Values from experiment

Measurements on LiFeHSO5 (P21/c, for Li) yield an electrode voltage of 3.6 V. Measurements on NaCrO2 (R-3m, roughly, in cycling about half of the sodium, for Na) yield an electrode voltage of 3 V.